{"formula": "CdO (Fm-3m, film): Gd doping level above which the optical band gap of Gd-doped CdO becomes wider than that of undoped CdO (at light doping it is narrower)", "source": "lab-measured", "value [% Gd]": 2.4}